Some typical values of the energy gap are 2.74 eV for C24H26N2O2S2, 3.1 eV for Li0.1Zn0.9Ge1.1Ga0.9N3, 1.91 eV for C8H22N2OBi2I8, 6.2 eV for aluminium nitride, 1.5 eV for yttrium(III) nitride, 4.2 eV for SrSiN2, 4.15 eV for lithium gallium nitride, 4.95 eV for C4H8N2O3, 4.43 eV for Ba2Si5N8 and 0.93 eV for titanium(IV) nitride.